Cu0.2Ag0.8InTe2
Band-gap energy: 0.93 eV

AgCd2GaSe4
Band-gap energy: 1.7 eV

Ag5IO6
Band-gap energy: 1.4 eV

AgInGeSe4
Band-gap energy: 1.58 eV

Cs2AgBr2I
Band-gap energy: 3.53 eV

Ba3Sc2Ag2Se2O5
Band-gap energy: 2.58 eV

AgBi(PSe3)2
Band-gap energy: 1.4 eV

Pb10Ag3Sb11S28
Band-gap energy: 1.39 eV

Ag3AsS3
Band-gap energy: 2.0 eV

AgGaTe2
Band-gap energy: 1.32 eV